The bandgap is 2.3 eV for La3GaS5O and 3.9 eV for CdTeO3.